Band gap
- Ca3Ir4Sn13: 0 eV
- Eu2Ga3Ir: 0 eV
- IrSe2: 1.0 eV
- Ir2Ga9: 0 eV
- Ce2IrIn8: 0 eV
- ZrIr2: 0 eV
- Mg10Ir19B16: 0 eV
- Sr2IrO4: 0.62 eV
- Ir2Sc: 0 eV
- CeIr5: 0 eV